For CsCe2CuSe4, Eg = 1.55 eV.

How wide is the band gap in cesium tin(IV) chloride? It's 3.9 eV.

Take the band gap of Cs3Bi2I6Br3 to be around 2.05 eV.

Tetracesium lead hexabromide's band gap is about 3.9 eV.